| Crystal | $E_g$ (eV) |
|---|---|
| NbTe₂ | 0 |
| KTiNbO₅ | 3.6 |
| Ba₂YNbO₆ | 3.8 |
| NbAgSe₂O₇ | 3.12 |
| Nb₂SnO₆ | 2.3 |
| Nb₃Pb | 0 |